{"formula": "SiC (P63mc, 4-layer polytype, 1373 K): relative lattice contraction of 4H-SiC with 2e19 N donors per cm3 against 6e14 per cm3, at 1100 °C (at room temperature the lattice constants are almost identical)", "source": "measured", "value [x 10^-4]": 1.7}